The forbidden gap of SrRu4Sb12 is 0 eV, as it is metallic.

Ru2Ge3 (high-temperature)'s forbidden gap is 0.34 eV.

The valence and conduction bands of RuAsS are separated by approximately 1.2 eV.

URu4B4 is a metallic conductor, and has no forbidden gap.

YRu2B2C has no forbidden gap: it is a metal.

Ru2Y has a forbidden gap of 0 eV. It is a metal.

What is the forbidden gap of Sn7Ru3? It has none, as it is a metal.

URu2Al10 has a forbidden gap of 0 eV. It is a metal.

RuSb is a metallic conductor, and has no forbidden gap.

What is the forbidden gap of RuGe? It is approximately 0.15 eV.